Band gap
- InTe: 0.22 eV
- Te₂I: 0.69 eV
- Rh₃Te₄: 0 eV
- Pd₃Te: 0 eV